compound	unit cell (experimental)
CdH16C6Br4N2 (Pnma, 293 K)	a = 13.787 Å, b = 14.784 Å, c = 6.99 Å, 12.28 Å³ per atom
Er2Sn2O7 (Fd-3m, powder)	a = 10.35 Å
CaC2S2N2 (C2/c)	17.37 Å³ per atom
NiBr2 (R-3m)	c = 18.412 Å
Na1.99Sr1.01CdSb2 (Pmc21, 170 K)	c = 8.047 Å
Mn1.4Ni0.6P2S6 (C2/m, monoclinic layered, 293 K)	a = 6.009 Å, b = 10.405 Å, c = 6.779 Å
ThN (Fm-3m)	a = 5.167 Å
Ba2YReO6 (Fm-3m, powder, 300 K)	a = 8.371 Å
CuH6C4O6 (P21/c, 293 K)	9.67 Å³ per atom
Nb3Ir (Pm-3n)	a = 5.135 Å
ScRe2 (P63/mmc)	a = 5.271 Å, c = 8.592 Å, 17.23 Å³ per atom
ZrNiSn (F-43m, powder)	a = 6.113 Å
Al3C16N2O21 (C2/c, 100 K)	15.67 Å³ per atom
CePtIn4 (Cmcm, orthorhombic YNiAl4-type, 295 K)	a = 4.522 Å, b = 16.778 Å, c = 7.39 Å
YbIn4Ni (Cmcm)	a = 4.398 Å, b = 16.606 Å, c = 7.278 Å, 22.15 Å³ per atom
As2Se3 (P21/c)	b = 9.904 Å
Cs4PbBr6 (R-3c, powder, trigonal, hexagonal setting)	a = 13.73 Å, c = 17.32 Å
BaBi4Ti4O15 (Cmc21, ceramic, orthorhombic four-layer Aurivillius, A21am, A21am setting, 300 K)	a = 5.47 Å, b = 5.46 Å
WSCl4 (P21/c)	25.92 Å³ per atom
Ti3Pt (Pm-3n)	a = 5.03 Å
Cs2TmCl4 (I4/mmm)	a = 5.44 Å, c = 17.259 Å, 36.48 Å³ per atom
H6AuC3SIN2 (P21/c, 173 K)	13.27 Å³ per atom
BaHgSe2 (Pmc21, 153 K)	a = 4.358 Å, b = 14.881 Å, c = 7.59 Å, 30.76 Å³ per atom
Ba0.2Sr0.8MoO4 (I41/a)	c = 12.18 Å